Some typical values of the band gap are 2.09 eV for Ga0.6In1.4Se3 and 0.32 eV for Y₄Ti(SeO)₄.